KCa2Fe4As4F2 is a metallic conductor, and has no bandgap.

Argon (Ar)'s bandgap is around 14.2 eV.

For URuAl, the bandgap is zero.

For Si2Al4O4N4, the bandgap is around 5.0 eV.

For aluminium arsenide, E_g = 2.16 eV.

Lithium aluminide (LiAl) is metallic, so its bandgap is 0 eV.

For AlFe, the bandgap is zero.

HfNi2Al has a bandgap of 0 eV. It is a metal.

What is the bandgap of trinickel aluminide (Ni3Al)? It has none, as it is a metal.

For Zr3Al, the bandgap is zero.